Ir₂Lu is metallic, so its band gap is 0 eV. Lu0.5Pr0.5VO4 has a 3.21 eV band gap. LuNi₄P₂ is a metallic conductor, and has no band gap. What is the band gap of LuAl₃? It has none, as it is a metal. The band gap of LuFeO₃ is around 2.06 eV. What is the band gap of Ge₁₀Ir₄Lu₅? It has none, as it is a metal.